Measured properties

compound & method & band gap [eV] \\
\hline
Al0.6Ga1.4O3 (R-3c, XPS energy-loss onset) & experiment & 6.0 \\
MoSSe (P3m1, film, 1 layer, scanning tunnelling spectroscopy, 13 K) & experiment & 2.0 \\
Al4SiC4 (P63mc, hexagonal wurtzite-type Al4SiC4, phase modulated spectroscopic ellipsometry) & experiment & 2.5 \\
ZnGa2Se4 (I-42m, defective stannite, temperature-dependent optical absorption, 0 K) & experiment & 2.4 \\
Sn3O4 (P21/c, nanostructure, diffuse reflectance) & experiment & 2.6 \\
GaAs (F-43m, film, zincblende, photoluminescence, 300 K) & experiment & 1.4 \\
Hf3N4 (I-43d, soft X-ray absorption and emission spectroscopy) & experiment & 2.0 \\
SnO2 (Pbcn, film, optical transmission) & experiment & 3.7 \\
BaTiSe3 (P63/mmc, polarised FTIR transmission) & experiment & 0.2 \\
MnI2 (P-3m1, film, 1 layer, scanning tunnelling microscopy and spectroscopy) & experiment & 4.4 \\
YbB12 (Fm-3m, optical conductivity) & experiment & 0.025 \\
BaZrO3 (Pm-3m, powder, UV-vis diffuse reflectance) & experiment & 5.1 \\
BaCu2SnS4 (P3121, film) & experiment & 2.0 \\
CsPbBr1.8Cl1.2 (Pnma, diffuse reflectance) & experiment & 2.5 \\
Ti0.973P0.027O2 (I41/amd, film, UV-vis transmission) & experiment & 3.4 \\
Cu2GeS2.4Se0.6 (Cc, quantum-efficiency edge, 295 K) & experiment & 1.6 \\